Cs2SnI5.28Br0.72
Band gap: 1.29 eV

CsCu₂Br₃
Band gap: 3.89 eV

CsBa₂GeS₄Cl
Band gap: 3.33 eV

Cs₄GeP₄S₁₂
Band gap: 3.1 eV